The band gap of Pt2SnU2 is 0 eV, as it is metallic.

How wide is the band gap in KSnSb? It's approximately 0.54 eV.

In4SnSe4 is a semiconductor with a band gap of approximately 1.6 eV.

Tin(II) bromide's band gap is 3.4 eV.